Hf (P63/mmc): hcp-to-bcc transformation temperature of Hf containing 3.12 wt% (5.9 at.%) Zr, on rapid heating | measured | value 2012 K
NiCO3 (R-3c, powder): Neel temperature, below which paramagnetic NiCO3 orders as a canted antiferromagnet (weak ferromagnet) | measured | value 24 K
Ce(CuGe)2 (I4/mmm): Néel temperature (antiferromagnetic order) of CeCu2Ge2 with 50% of the Ge replaced by Si, down from 4.35 K without Si | measured | value 3.55 K
CrCuSe2 (R3m): Cu-sublattice order-disorder (superionic) transition temperature with all Se replaced by S, CuCrS2, against 365 K in CuCrSe2 | measured | value 675 K
Fe3GeTe2 (P63/mmc, powder): Ferromagnetic Curie temperature of Fe2.78GeTe2, with 0.22 vacancies per formula unit on the 11-fold Fe(2) site | measured | value 154 K
Sr2LiCoN2 (P42/mnm): Curie temperature, below which the Co moments order ferromagnetically (parallel), from the lambda anomaly in the zero-field specific heat | measured | value 45 K
InAs (F-43m, film): Ferromagnetic Curie temperature of InAs with Mn in place of 6.9% of the In | measured | value 77 K
MnSe (Fm-3m): Antiferromagnetic ordering temperature of the cubic phase of undoped MnSe (0% Fe), the reference for the 165 K transition found with 5% of Mn replaced by Fe | measured | value 125 K
MnP (Pnma, film): Ferromagnetic to helical (screw) ordering temperature of a strained MnP film of upright nanorods about 100 nm long and 50 nm wide on Si(100); approximate, higher than the 47 K of a bulk single crystal, which the authors ascribe to strain, rod shape and surfaces together | measured | value 110 K
Fe5SiB2 (I4/mcm, polycrystal): Ferromagnetic Curie temperature of FeMn4SiB2 (Mn in place of 80% of the Fe in Fe5SiB2) | measured | value 506 K
CrSBr (Pmmn, film, 1 layer): Curie temperature (ferromagnetic order) of a one-layer (001) sheet of CrSBr, uncertainty 1.8 K; the bulk orders antiferromagnetically at 132 K | measured | value 145.8 K
SiO2 (P3121, powder): Temperature at which trigonal alpha-quartz (P3121/P3221) changes on heating to hexagonal beta-quartz (P6222/P6422) at ambient pressure, a displacive structural transition; extrapolated onset, uncertain by 5 K | measured | value 844 K
CuGeO3 (Pmma): Spin-Peierls ordering temperature (dimerization of the Cu chains) of CuGeO3 with 1.7% of the Cu replaced by Mg, against 13.3 K undoped | measured | value 10.7 K
Ca(FeSb3)4 (Im-3): Upper limit on any bulk magnetic ordering temperature of CaFe4Sb12: no bulk order was detected on cooling to this temperature, so it stays paramagnetic (a bound, not a transition) | measured | value 2 K
HfFe6Ge6 (P6/mmm, powder): Spin-reorientation temperature of antiferromagnetic HfFe6Ge6 (not the Néel temperature): on cooling below it, a fraction of the Fe moments tilts away from the c axis | measured | value 95 K
V (Im-3m): Critical (highest) temperature of the miscibility gap in bcc V-Nb alloys: on cooling below it, the disordered solid solution made by replacing V with Nb tends to separate into V-rich and Nb-rich bcc phases (unmixing, not ordering). Measured by Gao et al. (2018) | measured | value 1078 K
Lu2V2O7 (Fd-3m): Curie-Weiss temperature of the V4+ spins, fitted over 150-300 K; positive means that the dominant exchange favours parallel (ferromagnetic) spins | measured | value 88.6 K
Sm(MnSi)2 (I4/mmm): Ferromagnetic ordering temperature of the Sm sublattice with half of the Si replaced by Ge, down from 39 K for SmMn2Si2 in the same study | measured | value 37 K
FeGe (P6/mmm, film, 17 nm): Néel temperature (antiferromagnetic order) of a 17 nm thick (0001)-oriented kagome FeGe film on a 2 nm Fe buffer, read from an extremum in resistivity; lower than the 410 K quoted for the bulk crystal | measured | value 397 K
Cu2Te2Cl2O5 (P-4, powder): Néel temperature (incommensurate antiferromagnetic order) of Cu2Te2O5Cl2 with 52% of the Cl replaced by Br, down from 18.2 K without Br | measured | value 15.9 K
Cr2CuSe4 (Fd-3m, powder): Ferromagnetic Curie temperature of CuCr1.5Ti0.5Se4 (25% of Cr replaced by Ti), lowered from the roughly 430 K quoted for undoped CuCr2Se4 | measured | value 250 K
Sr(CoAs)2 (I4/mmm): Néel temperature of incommensurate helical antiferromagnetic order (ferromagnetic layers whose in-plane moments rotate along c) with 6% of Co replaced by Ni | measured | value 20 K
NaMgF3 (Pnma, powder): Temperature at which orthorhombic Pnma (Pbnm) NaMgF3 has become cubic Pm-3m on heating at ambient pressure; the change is continuous, by way of a tetragonal P4/mbm phase only about 2 K wide | measured | value 1049 K
MgB2 (P6/mmm): Superconducting transition temperature of Mg1-xScxB2 with 12% of the Mg replaced by Sc (nominal x = 0.12); it falls continuously as more Sc is added | measured | value 30 K
NbSe2 (P63/mmc, powder): Approximate rise of the superconducting transition temperature of 2H-NbSe2 from ambient pressure to 2.2 GPa of hydrostatic pressure; positive means Tc rises | measured | value 0.7 K
Ni(HO)2 (P-3m1, nanostructure): Temperature of the zero-field-cooled susceptibility peak marking antiferromagnetic order (ferromagnetic layers stacked antiparallel) in β-Ni(OH)2 nanoplates, 2 K lower than the 26.5 K of a bulk-like sample in the same study | measured | value 24.5 K
ZrMnP (Pnma): Ferromagnetic Curie temperature (approximate) of ZrMnP with no Hf, against about 320 K when Hf replaces all the Zr | measured | value 370 K